Measured properties

- Mn (I-43m, non-collinear, at low temperature): magnetic order (experimental) antiferromagnetic
- Er2Be2SiO7 (P-421m, powder, tetragonal, 0.28 K): magnetic order (experimental) antiferromagnetic
- BaV2Ni2O8 (R-3, of the Ni moments, by neutron diffraction, at low temperature, for Ni): magnetic order (experimental) antiferromagnetic
- RbMnP (P4/nmm, in a pattern that doubles the cell along c, by neutron diffraction): magnetic order (experimental) antiferromagnetic
- GdSn1.1Ge0.9 (Cmcm, ZrSi2-type orthorhombic): magnetic order (experimental) antiferromagnetic
- DyCo2Ge2 (I4/mmm, of the Dy moments, down to 1.8 K, by magnetisation and specific heat, on a single crystal, for Dy): magnetic order (experimental) antiferromagnetic
- Gd2MgGe2 (P4/mbm): magnetic order (experimental) antiferromagnetic
- DyNiSb (F-43m, of the Dy moments, with k = (1/2, 1/2, 1/2), by neutron diffraction, on a polycrystal, at low temperature, for Dy): magnetic order (experimental) antiferromagnetic
- Ba3CaIr2O9 (C2/c): magnetic order (experimental) none
- CdMn7O12 (R-3, in a helix with modulated helicity, at 1.5 K, by neutron diffraction, on a powder): magnetic order (experimental) antiferromagnetic
- Ca(MnSb)2 (P-3m1, with a magnetic cell the same as the crystal's, by neutron diffraction, on a powder, at low temperature): magnetic order (experimental) antiferromagnetic
- GePdU (Pnma, below 28 K): magnetic order (experimental) ferromagnetic